SrIr4In2Ge4
Band gap: 0.25 eV

In4S5
Band gap: 0.9 eV

zinc indium telluride (ZnIn2Te4)
Band gap: 1.4 eV

Cs2In2Cl6
Band gap: 3.0 eV

hexaindium heptasulfide (In6S7)
Band gap: 0.64 eV

In2Au
Band gap: 0 eV

CaPtIn2
Band gap: 0 eV

copper indium selenide (CuInSe2)
Band gap: 1.02 eV

CuIn3Se5
Band gap: 1.21 eV

Ga1.8In0.2O3
Band gap: 4.36 eV